Cuprous iodide and Cs2SnI0.43Cl5.57 have bandgaps of 3.0 and 3.32 eV, respectively.